AgBi(PS₃)₂
Band gap: 1.7 eV

YPdBi
Band gap: 0.1 eV

Dy₂O₂Bi
Band gap: 0 eV

DyV₂BiO₈
Band gap: 2.66 eV

Ge₃Bi₂Te₆
Band gap: 0.24 eV

Bi₂OS₂
Band gap: 0.99 eV

Bi₂CrO₆
Band gap: 2.05 eV

Au₂Bi
Band gap: 0 eV

BiGdO₃
Band gap: 2.25 eV

Bi₆Fe₂Ti₃O₁₈
Band gap: 2.5 eV